Dithallium trioxide (Tl2O3)'s bandgap is 1.4 eV. Cs2Tl2Cl6 is known to have a bandgap of 2.5 eV. For Tl2Ge2S5, Eg = 2.6 eV. TlHgCl3 is characterized by a bandgap of 2.74 eV.